{"formula": "GeO2 (P42/mnm, in the basal plane): Static (stress-free) absolute permittivity perpendicular to c of the alpha-quartz-type (P3221) phase of GeO2 at room temperature, hydrothermal crystal; the value of that phase itself, not a difference from rutile (vacuum is 8.854 pF/m)", "source": "measured", "value [pF/m]": 65.78}